Table 2. Band gap of some solids
Material	E_g (eV)
Bi4Ge3O12	4.1
Li2Ga2GeS6	3.51
BaAlGe	0
Ge0.914Sn0.086	0.59
RhGe4	0
BaGe2	1.0